LaYbS₃
Band gap: 1.6 eV

Ho₃GaS₆
Band gap: 3.03 eV

HgSb₄S₈
Band gap: 1.68 eV

ThPS
Band gap: 0 eV

PbSnS₂
Band gap: 1.05 eV

Zn₃(PS₄)₂
Band gap: 3.3 eV